Reported measurements

[lab-measured] Cu(IrS2)2 (Fd-3m, powder): Approximate compressive pressure at which cubic spinel CuIr2S4 begins to transform to the triclinic, Ir-dimerised insulating phase at room temperature (fully developed by 5.4 GPa): value = 3 GPa